Band gap
- titanium(IV) nitride (Ti₃N₄): 0.93 eV
- AgH₃C₄IN: 2.92 eV
- hafnium mononitride (HfN): 0 eV
- LiGe₂N₃: 4.16 eV
- CaSnN₂: 2.3 eV
- C₁₀H₄N₄S₄: 2.61 eV